{"formula": "C26H14CdN6O13 (C2, 100 K)", "source": "measured", "unit cell": "11.21 Å³ per atom"}
{"formula": "GdH18C3S3O18F9 (P63/m, 80 K)", "source": "measured", "unit cell": "a = 13.783 Å, c = 7.315 Å, 11.57 Å³ per atom"}
{"formula": "Ni2Te3O8 (C2/c, powder)", "source": "measured", "unit cell": "c = 11.499 Å"}
{"formula": "Ga2P4C6NO14 (C2/c)", "source": "measured", "unit cell": "16.54 Å³ per atom"}